Silicon diphosphide is known to have a forbidden gap of approximately 2.0 eV. The accepted value for the forbidden gap of manganese phosphorus triselenide (MnPSe₃) is 2.27 eV. The forbidden gap of Nb₃P is 0 eV, as it is metallic. Consider gallium monophosphide (GaP), which has a forbidden gap of 2.26 eV. Consider cadmium tin diphosphide (CdSnP₂), which has a forbidden gap of 1.17 eV. What is the forbidden gap of BaSn(PO₄)₂? It is 3.65 eV.